HfIrSi is a metallic conductor, and has no bandgap.

BaHf0.057Zr0.943S3 is characterized by a bandgap of around 1.87 eV.

HfGe2 is a metallic conductor, and has no bandgap.

Another example is BaHf0.365Zr0.635S3, with a bandgap of about 1.89 eV.

HfN has a bandgap of 0 eV. It is a metal.

For EuH2, the bandgap is 1.85 eV.

The conduction band of NH4H2PO4 lies approximately 6.8 eV above its valence band.

What is the bandgap of LaH2? It has none, as it is a metal.

For C14H8S2, E_g = 3.25 eV.

C14H14N2O2 exhibits a bandgap of 2.5 eV.